Band gap
- YCrB₄: 0.2 eV
- YGe: 0 eV
- AgYSiS₄: 3.18 eV
- yttrium orthoferrite (YFeO₃): 2.6 eV
- Y6Ge2.5S14: 1.71 eV
- MgY₆Si₂S₁₄: 2.26 eV
- YIr₂Si₂: 0 eV
- Bi1.5Sb0.5YO4Cl: 2.1 eV
- yttrium nickel borocarbide (YNi₂B₂C): 0 eV
- YNi₄B: 0 eV